For Bi2YO4Cl, $E_g$ = 2.5 eV.

The band gap of yttrium (Y) is 0 eV, as it is metallic.